The band gap in Ag₂MoO₄ amounts to about 3.38 eV.

What is the band gap of Zn0.95Mg0.05O? It is approximately 3.26 eV.

It takes about 3.17 eV to lift an electron across the band gap of CuAl0.75Ga0.25O2.

BaSn(PO₄)₂ and U₃F₁₂(H₂O) have band gaps of 3.65 and 3.8 eV, respectively.

ThO₂ is an insulator with a band gap of 5.75 eV.